Forbidden gap
- TaFe2: 0 eV
- lead hexaferrite (PbFe12O19): 2.3 eV
- PrFeO3: 1.99 eV
- iron ditelluride: 0.92 eV
- CuFe2Ge2: 0 eV
- cesium sodium iron chloride (Cs2NaFeCl6): 2.07 eV
- Cs2FeAgCl6: 1.55 eV
- iron chromite (FeCr2O4): 2.5 eV
- Sr2FeGe2S6O: 2.24 eV
- K2Fe4O7: 1.44 eV